Reported measurements

Ni0.5Cu0.5Fe2O4 (Fd-3m) by measurement -> unit cell a = 8.36 Å
Cs2P3 (Fmmm) by measurement -> unit cell a = 9.44 Å